Experimental results

composition	value (experimental) [muB per Co atom]
Pd (Fm-3m): Total ferromagnetic saturation moment per Co atom, including the moment induced on Pd, in Pd with 5 at.% Co	6.2
Pd (Fm-3m): Total ferromagnetic saturation moment per Co atom, including the moment induced on Pd, in Pd with 0.5 at.% Co	9